The conduction band of chromium diantimonide (CrSb2) lies around 0.16 eV above its valence band.

Cr3B4 is a metallic conductor, and has no bandgap.

Lanthanum chromium triantimonide (LaCrSb3) is metallic, so its bandgap is 0 eV.

Chromium monoboride has no bandgap: it is a metal.

Sr2CrNbO6 is characterized by a bandgap of 2.36 eV.

For Cr3Ge, the bandgap is zero.

What is the bandgap of lanthanum chromium oxide (LaCrO3)? It is 3.21 eV.

What is the bandgap of LaCrGe3? It has none, as it is a metal.

For Cr5Ru3, the bandgap is zero.

Sb1.97Cr0.03Te3 is characterized by a bandgap of 0.17 eV.